Energy gap
- Hg₃AsS₄Cl: 2.41 eV
- niobium pentachloride (NbCl₅): 2.7 eV
- cesium tin trichloride (CsSnCl₃): 2.8 eV
- thallium monochloride (TlCl): 3.2 eV
- CuTe₂Cl: 1.2 eV
- copper monochloride (CuCl): 3.4 eV